For aluminum sulfide, the band gap is 4.1 eV.

Consider SnS1.88Se0.12, which has a band gap of approximately 2.01 eV.

The conduction band of SnS0.34Se1.66 lies approximately 1.41 eV above its valence band.

$E_g$(thallium gallium disulfide) = 2.45 eV.

Take the band gap of PbSb2S4 to be about 1.13 eV.

C30H38N2O2S2 possesses a band gap of 2.52 eV.

The conduction band of Li4CdSn2S7 lies 2.59 eV above its valence band.

TlV6S8 is a metal, with no band gap.

The conduction band of Er2Ti2S2O5 lies 1.94 eV above its valence band.

CdSc2S4 has a band gap of about 2.3 eV.